The band gap of dodecacalcium hepta-aluminate is around 7.0 eV. Sr₂CaMoO₆ possesses a band gap of around 2.7 eV. CaAl₂Si₂ is a metallic conductor, and has no band gap. Calcium difluoride (CaF₂) is an insulator. Its band gap is approximately 12.0 eV. For Ca₂Al₃Si₄, the band gap is zero. Take the band gap of calcium tantalum oxynitride (CaTaO₂N) to be about 2.4 eV.